ReB2 (P63/mmc, powder, 298 K): Initial change of lattice constant c per GPa of hydrostatic pressure, dc/dP (negative means contraction): linear term of a quadratic fit over 0 to 41.8 GPa at 25 degC, with c = 7.480 A at zero pressure | measured | value -0.0051 A/GPa